BaPtP is a metal, with no band gap. The band gap in Ba2FeBiS5 amounts to around 1.28 eV. Au5Ba has no band gap: it is a metal. Zn4B6O13 has a 5.8 eV band gap. The band gap of Ba2Pt9B6 is 0 eV, as it is metallic. What is the band gap of Ta7Fe3B8? It has none, as it is a metal.